Measured properties

Sb3Ir (Im-3): Pressure derivative of the bulk modulus, dB/dP, of IrSb3 under hydrostatic (not uniaxial) compression, from a pressure-volume equation of state fitted to data up to 42 GPa with B0 = 136 GPa; positive means the crystal stiffens as it is compressed (uncertainty 0.5) | experimental | value 4.8 GPa/GPa
CaF2 (Fm-3m, 300 K): Pressure derivative of the isothermal bulk modulus of cubic CaF2, dKT/dP, from compression to 9.3 GPa at 300 K; positive means it stiffens under pressure | experimental | value 4.83 GPa/GPa
BaClF (P4/nmm, powder): Pressure derivative of the bulk modulus, dB/dP at zero pressure (positive: stiffens under compression), from a Murnaghan fit to room-temperature volumes up to about 21 GPa | experimental | value 5.2 GPa/GPa
Zr (P63/mmc, polycrystal): Pressure derivative K' = dK/dP of the bulk modulus of hcp Zr at zero pressure, from a third-order Birch-Murnaghan fit with K0 = 93.55 GPa (positive = stiffens under compression) | experimental | value 3 GPa/GPa
Co (P63/mmc): Pressure derivative K0' = dK/dP of the bulk modulus of hcp Co at zero pressure, from the experimental equation of state (positive: stiffens under compression) | experimental | value 3.6 GPa/GPa
PbF2 (Fm-3m, 295 K): Pressure derivative dCs/dP of the shear constant Cs = (C11-C12)/2 of cubic PbF2, linear fit from ambient pressure to about 0.3 GPa at ambient temperature (positive: stiffens under compression) | experimental | value 0.21 GPa/GPa
Zr (P63/mmc): Hydrostatic pressure derivative dC11/dP of the adiabatic elastic constant C11 of hcp Zr, linear up to 4.7 kbar (positive = stiffens under compression) | experimental | value 3.93 GPa/GPa
Hf (P63/mmc, 295 K): Pressure derivative dG/dP of the isotropic shear modulus of hcp Hf at zero pressure and room temperature (G0 = 54.7 GPa), from sound speeds measured up to 10.4 GPa (positive = stiffens under pressure) | experimental | value 0.6 GPa/GPa
TiB2 (P6/mmm, 295 K): Pressure derivative dK/dP of the adiabatic bulk modulus, from sound speeds up to 13.9 GPa at room temperature with K0 = 232.9 GPa (positive: stiffens on compression; uncertainty 0.24) | experimental | value 3.02 GPa/GPa
BaClF (P4/nmm, powder): Pressure derivative of the linear modulus along a (the modulus being -a dP/da; positive: stiffens under compression), from a Murnaghan-type fit to room-temperature a(P) up to about 21 GPa | experimental | value 18 GPa/GPa
Pb (Fm-3m, 80 K): Pressure derivative of the isothermal bulk modulus, dB/dP at zero pressure and 80 K (positive: stiffens under hydrostatic compression), from a third-order Birch-Murnaghan fit to measured volumes | experimental | value 5.5 GPa/GPa
FeSi (P213): Pressure derivative of the adiabatic bulk modulus, dKS/dP at zero pressure, from data up to 8 GPa (positive means stiffening under compression; KS0 = 168.9 GPa) | experimental | value 6.6 GPa/GPa